copper(II) tantalate (CuTa2O6)
Forbidden gap: 2.4 eV

Ti0.99Cu0.01O2
Forbidden gap: 3.08 eV